Some typical values of the band gap are 0 eV for CeMgZn₂ and 1.51 eV for Cd0.9766Zn0.0234Te.